Measured properties

formula, source, melting point [K]
HCl (Fm-3m), experimental, 159.1
AlPt (P213), experimental, 1827
"V2O5 (Pmmn, powder)", experimental, 943
HfB2 (P6/mmm), experimental, 3653